| Crystal | Band gap (eV) |
|---|---|
| In2Se3 (R3m) | 1.35 |
| CuIn5Se8 | 1.32 |
| Ga0.938In0.062As0.059Sb0.941 | 0.64 |
| In1.6Ga0.4HgSe4 | 1.69 |
| Cu0.55Ag0.4InTe2 | 0.89 |
| In(OH)3 | 5.15 |